Pt₂Y is metallic, so its band gap is 0 eV. YCrB₄ is a narrow-gap material whose band gap is 0.2 eV. It takes 3.18 eV to lift an electron across the band gap of AgYSiS₄. How wide is the band gap in Bi₂YO₄Cl? It's 2.5 eV.